K₃Sm(AsS₄)₂'s bandgap is approximately 2.2 eV.

Take the bandgap of SmTe to be around 0.63 eV.

Consider Cu₂SiS₃, which has a bandgap of 2.56 eV.

The valence and conduction bands of TiSiRu₂ are separated by 0.24 eV.

Pr₅Si₃ is a metal, with no bandgap.

The conduction band of MgY₆Si₂S₁₄ lies about 2.26 eV above its valence band.

Ag₂In₂SiSe₆ possesses a bandgap of approximately 1.68 eV.

The valence and conduction bands of Mn₁₅Si₂₆ are separated by approximately 0.7 eV.

How wide is the bandgap in Y6Si2.5S14? It's about 2.4 eV.

The bandgap of URhSi is 0 eV, as it is metallic.